Table 7. Bandgap of some solids
Material	$E_g$ (eV)
Rb₂LiVO₄	3.8
LiNiO₂	0.4
Li₃InP₂	1.99
Li₂HfTeO₆	3.98
Li₂ZrTeO₆	4.06
LiZnN	1.98
Li₂SnS₃	2.38
Li₆PS₅Cl	3.88
LiPd₂Ge	0
LiBiO₃	1.63